CoP₃
Forbidden gap: 0.43 eV

Co₃B
Forbidden gap: 0 eV

Co0.6Zn0.4Fe2O4
Forbidden gap: 1.32 eV

Co₃Sn₂S₂
Forbidden gap: 0 eV